LaRhGe3
Bandgap: 0 eV

CsLaGeS4
Bandgap: 3.6 eV

La4InSbS9
Bandgap: 2.07 eV

AgLaSiS4 (P21/c)
Bandgap: 3.33 eV

LaC2
Bandgap: 0 eV

NaLa(WO4)2
Bandgap: 4.07 eV

CaLa4Ti4O15
Bandgap: 3.79 eV

LaRhO3
Bandgap: 1.6 eV

La3Ni4Si4
Bandgap: 0 eV

La2SnSe5
Bandgap: 1.65 eV